Table 2. Band-gap energy of some solids
Material	Eg (eV)
Ag3AuSe2	0.9
copper tantalum selenide	2.35
Sm4Se3O4	1.9
CsHgGdSe3	2.54
Li0.2Na0.8AsSe2	1.57
silver chromium diselenide (AgCrSe2)	0.5
Ba2As2Se5	1.45
Hf3SeS5	1.73
Sr2ScO3CuSe	2.95
Ag6HgSiSe6	1.0